Experimental results

According to lab measurements, Li4TeO5 (P-1) has a unit cell of a = 5.175 Å, b = 7.749 Å, c = 5.098 Å.

In the laboratory, C9H7F2INS (P-1, 180 K) shows a unit cell of 13.04 Å³ per atom.

According to lab measurements, RbNpS2O8 (P21/c, 296 K) has a unit cell of 14.26 Å³ per atom.

In the laboratory, K2C5O9N8 (P-1, 293 K) shows a unit cell of 12.75 Å³ per atom.

In the laboratory, CuC2O2N8H4 (P-1, 173 K) shows a unit cell of 9.86 Å³ per atom.

In the laboratory, Hg7Cl2O3 (Pbcm) shows a unit cell of a = 6.471 Å, b = 11.796 Å, c = 13.89 Å, 22.09 Å³ per atom.

In the laboratory, Sr2CaTeO6 (P21/c, powder, 295 K) shows a unit cell of a = 5.799 Å.

According to lab measurements, C10H14Cl2N2O2Pd (P-1, 296 K) has a unit cell of 10.89 Å³ per atom.

In the laboratory, Ca3PbO (Pm-3m) shows a unit cell of a = 4.847 Å, 22.77 Å³ per atom.

In the laboratory, ScSb (Fm-3m) shows a unit cell of a = 5.859 Å, 25.14 Å³ per atom.

In the laboratory, Rb2PuCl5 (Pnma) shows a unit cell of a = 13.093 Å, b = 8.909 Å, c = 8.178 Å, 29.81 Å³ per atom.

In the laboratory, C11H8O3 (P-1, 273 K) shows a unit cell of 9.92 Å³ per atom.

In the laboratory, Zn3CdSe4 (F-43m) shows a unit cell of a = 5.793 Å.

According to lab measurements, Li2CoNiO4 (R-3m) has a unit cell of a = 2.845 Å, c = 14.109 Å.

In the laboratory, CaH6C5O4 (R-3, 293 K) shows a unit cell of a = 20.659 Å, c = 8.637 Å, 11.08 Å³ per atom.

In the laboratory, Zn4B6SeO12 (I-43m, 20 K) shows a unit cell of a = 7.681 Å, 9.85 Å³ per atom.

According to lab measurements, VP2H4O9 (P4/ncc) has a unit cell of a = 8.953 Å, c = 7.965 Å, 9.98 Å³ per atom.

According to lab measurements, CaNdFe2O6 (P-1) has a unit cell of 11.78 Å³ per atom.

According to lab measurements, USi3 (Pm-3m) has a unit cell of a = 4.03 Å, 16.36 Å³ per atom.

In the laboratory, NbSeI (F-43m) shows a unit cell of a = 10.76 Å, 25.95 Å³ per atom.

According to lab measurements, CsAlF4 (Pnma) has a unit cell of a = 10.558 Å, b = 6.75 Å, c = 17.595 Å, 17.42 Å³ per atom.

According to lab measurements, CuGeO3 (Pmma, powder, orthorhombic, paramagnetic undimerized, Pbmm setting, 295 K) has a unit cell of a = 4.796 Å, b = 8.466 Å, c = 2.94 Å.

In the laboratory, MnWO4 (P2/c) shows a unit cell of 11.58 Å³ per atom.

In the laboratory, EuAlSi (P6/mmm, hexagonal AlB2-type, 160 K) shows a unit cell of a = 4.223 Å, c = 4.527 Å.

According to lab measurements, CH6O5N6 (P-1, 293 K) has a unit cell of 9.10 Å³ per atom.

According to lab measurements, C4H3NO2 (C2221, 294 K) has a unit cell of a = 4.256 Å, b = 17.63 Å, c = 10.477 Å, 9.83 Å³ per atom.

In the laboratory, Ca2MnWO6 (P21/c, powder, 295 K) shows a unit cell of b = 5.647 Å.

According to lab measurements, TlMnF3 (Pm-3m, powder) has a unit cell of a = 4.248 Å.

According to lab measurements, CoHO2 (R-3m, 3-layer polytype, powder) has a unit cell of a = 2.853 Å, c = 13.137 Å.

In the laboratory, SrFe1.6Co0.4As2 (I4/mmm, tetragonal ThCr2Si2-type (122)) shows a unit cell of a = 3.925 Å, c = 12.33 Å.

In the laboratory, GdCd (Pm-3m, powder) shows a unit cell of a = 3.75 Å.

In the laboratory, C6H4F6IN (P-1, 90 K) shows a unit cell of 12.85 Å³ per atom.